Band gap
- ScV0.1P0.9O4: 4.24 eV
- RbVO3: 3.1 eV
- Ca2V2O7: 2.67 eV
- VC: 0 eV
- Mg3(VO4)2: 3.85 eV
- Pb2V2Se2O11: 2.39 eV